The forbidden gap is 0 eV for Bi2Pb, 3.5 eV for SrBiClO2, 0 eV for PtBiTe and 0.27 eV for Mg3Sb1.4Bi0.6.